Measured properties

Sc2O3 (Ia-3, 298.15 K) was studied experimentally, and its standard entropy equals 77 J/(mol K).

NaOH (Cmcm, 298.15 K) was studied experimentally, and its standard entropy equals 64.44 J/(mol K).

As measured, MgSO4 (Pnma, 298.15 K) is found to have a standard entropy of 91.62 J/(mol K).

As measured, SnSb2Te4 (R-3m, powder, 298 K) is found to have a standard entropy of 361.6 J/(mol K).

As measured, FeS2 (Pa-3, 298.15 K) is found to have a standard entropy of 52.89 J/(mol K).

Gd(HO)3 (P63/m, 298.15 K) was studied experimentally, and its standard entropy equals 126.6 J/(mol K).

As measured, Li15Si4 (I-43d, powder, 298 K) is found to have a standard entropy of 401.7 J/(mol K).

As measured, NaHF2 (R-3m, 298.15 K) is found to have a standard entropy of 90.92 J/(mol K).

As measured, LiSi (I41/a, powder, 298 K) is found to have a standard entropy of 43.2 J/(mol K).

PbMoO4 (I41/a, 298.15 K) was studied experimentally, and its standard entropy equals 161.5 J/(mol K).